Consider Ni(CN)₂, which has a bandgap of around 2.0 eV. The bandgap of NiAg₂O₂ is 0 eV, as it is metallic. The bandgap of Sr₄Sc₂O₆Ni₂P₂ is 0 eV, as it is metallic. What is the bandgap of NiTa₃S₆? It has none, as it is a metal.